Ce3Br(SiS4)2
Energy gap: 2.82 eV

Cs2SnCl5.77Br0.23
Energy gap: 4.63 eV